compound & method & unit cell \\
\hline
ReH4NO4 (I41/a, 120 K) & experiment & a = 6 Å, c = 12.45 Å, 11.2 Å³ per atom \\
KHF2 (I4/mcm) & experiment & a = 5.67 Å, c = 6.8 Å \\